The conduction band of Ba2ScTaO6 lies about 4.66 eV above its valence band. For Ba3ScInO5Cu2S2, the gap is approximately 2.41 eV. What is the gap of ScSi? It has none, as it is a metal. B4Ru4Sc has no gap: it is a metal.